Measured properties

Measurements on Si (Fd-3m, surface, (001) face, diamond) yield a work function of 4.66 eV.
By experiment, one obtains for WSe2 (P63/mmc, surface, (001) face, layered bulk crystal) a work function of 4.36 eV.
By experiment, one obtains for CH6NSnBr3 (Pm-3m, film) a work function of 4.6 eV.
Measurements on Ru (P63/mmc, (0001) face) yield a work function of 5.4 eV.
By experiment, one obtains for Cu (Fm-3m, (110) face) a work function of 4.48 eV.
Measurements on Au (Fm-3m, (100) face) yield a work function of 5.22 eV.
By experiment, one obtains for C (P63/mmc, monolayer, graphene) a work function of 4.34 eV.
Measurements on V (Im-3m) yield a work function of 4.3 eV.